CuCl (F-43m) | measured | unit cell a = 5.414 Å
H8C3N3O3 (P21/c) | measured | unit cell 8.92 Å³ per atom
Ir0.55Pt0.45 (Fm-3m, film) | measured | unit cell a = 3.867 Å
SrSnPt (Pnma) | measured | unit cell a = 7.642 Å, b = 4.707 Å, c = 7.996 Å, 23.97 Å³ per atom